OsV₃
Band gap: 0 eV

Ca₂Os₂O₇
Band gap: 0.24 eV